Laboratory data

formula & method & value [omega0^2 per unit strain] \\
\hline
C (Fd-3m): Phonon deformation potential q of diamond's zone-centre optical mode (omega0 = 1333 cm-1): change in the squared frequency per unit normal strain along one cube axis perpendicular to the vibration, with the other strains held fixed, in units of omega0^2. Tensile strain is positive, so the negative value means that tension softens the mode & experiment & -1.77 \\